[experimental] C5H12O4 (I-4): Lattice constant a of tetragonal (I-4) pentaerythritol under a pressure of 1.15 GPa, down from 6.0752 A at 0.1 MPa and 291 K: value = 6.017 A
[experimental] Sr3Ti2O7 (I4/mmm, powder): Mean metal-oxygen bond length in the octahedron of the shared Ti/Co site, with half of the Ti replaced by Co (oxygen-deficient Sr3TiCoO6.62); an average over Ti and Co, against 1.9384 A for Ti-O in undoped Sr3Ti2O7 in the same study: value = 1.9229 A
[experimental] Ti (P63/mmc, film): In-plane lattice constant a of the hcp Ti layers in a Nb-rich Ti(0001)/Nb(011) multilayer whose layers are thick enough for Ti to stay hcp rather than turn bcc: value = 2.95 A
[experimental] TiO2 (Pnma, (Pnma setting): Lattice constant b (Pnma setting, the short axis) of cotunnite-type TiO2 compressed to 42 GPa; the value at that pressure, not a change: value = 2.9612 A
[experimental] InN (P63mc, film): Mean Ga-N nearest-neighbour bond length with 39.9% of the In in InN replaced by Ga (uncertainty 0.02 A; the In-N bond of pure InN is 2.15 A): value = 1.97 A
[experimental] NiS2 (Pa-3, powder): Ni-S nearest-neighbour bond length in pyrite NiS2 with half of the Ni replaced by Co (Ni0.5Co0.5S2), by Ni K-edge EXAFS; shorter than the 2.39 A of undoped NiS2 in the same work: value = 2.36 A
[experimental] CoS (P63/mmc, powder): Room-temperature (102) plane spacing of the NiAs-type cell once all Co is replaced by Fe in metal-deficient (Co,Fe)0.923S. It rises curvilinearly with Fe content across the solid solution, from 1.948 A in Fe-free Co0.923S to this value in Fe0.923S: value = 2.075 A
[experimental] Mg2SiO4 (Pnma): Octahedral Mg-O bond length in the spinel phase (ringwoodite, Fd-3m) of Mg2SiO4, recovered to ambient conditions: value = 2.0664 A